The bandgap is 3.0 eV for LaGaS₂O, 5.64 eV for Ba₃Lu₄O₉, 2.15 eV for Cu₃TiO₄, 3.76 eV for Sn0.97Ni0.03O2, 2.5 eV for C₁₄H₁₄N₂O₂, 5.41 eV for DyOBr, 3.67 eV for La₄Ge₃S₆O₆, 1.5 eV for LaZnAsO, 1.32 eV for Dy₄O₄Se₃ and 3.5 eV for SrBiClO₂.